MgTa₂O₆ is a wide-gap material. Its bandgap is approximately 4.28 eV. It takes 0.27 eV to lift an electron across the bandgap of Mg3Sb1.4Bi0.6. What is the bandgap of Pb₃MgNb₂O₉? It is 3.41 eV. MgDy₂S₄ is a semiconductor whose bandgap is around 2.38 eV. E_g(LaMg₆Ga₆S₁₆) = 3.0 eV. Mg is a metal, with no bandgap. For Mg0.457Mn0.543SiN2, E_g = 3.6 eV. CeMg₃ is a metal (E_g = 0 eV). How wide is the bandgap in Mg₂Si? It's about 0.78 eV. AgMg₃ is a metal (E_g = 0 eV).